Reported measurements

Li1.884Ni0.0384O (Fm-3m) was studied experimentally, and its unit cell equals a = 4.622 Å.
As measured, GdSeF (P4/nmm, powder) is found to have a unit cell of c = 7.08 Å.
KGd2CuMo4O16 (C2/c) was studied experimentally, and its unit cell equals 13.63 Å³ per atom.
As measured, LaMnPO (P4/nmm) is found to have a unit cell of a = 4.058 Å, c = 8.843 Å.
As measured, C8H6Cl4CuN4 (P21/c, 123 K) is found to have a unit cell of a = 3.718 Å, b = 9.837 Å.
Gd2MnNiO6 (P21/c, powder, 295 K) was studied experimentally, and its unit cell equals a = 5.292 Å, c = 9.222 Å.
As measured, LaRhPb (P-62m) is found to have a unit cell of a = 7.694 Å.
As measured, CNCl (Pmmn) is found to have a unit cell of a = 3.977 Å, b = 5.684 Å, c = 5.74 Å, 21.63 Å³ per atom.
As measured, PbC6O4N2H6 (P21/c, 298 K) is found to have a unit cell of 11.44 Å³ per atom.
As measured, Na4UC3O11 (P-3c1, 293 K) is found to have a unit cell of a = 9.338 Å, c = 12.817 Å, 12.74 Å³ per atom.
Na2ZnSe2 (Ibam, powder, 300 K) was studied experimentally, and its unit cell equals a = 6.628 Å.
C24H12Cu2Fe3N3O9Te (P-1, 200 K) was studied experimentally, and its unit cell equals 12.81 Å³ per atom.